Co9S8 is a metallic conductor, and has no gap. E_g(CuGa3S5) = 2.4 eV. With a gap of approximately 1.59 eV, Cu2GeS3 is a semiconductor. NiPS3 possesses a gap of about 1.6 eV. The accepted value for the gap of Fe2SiS4 is 1.54 eV. What is the gap of K3GeS3(OH)(H2O)? It is 3.7 eV.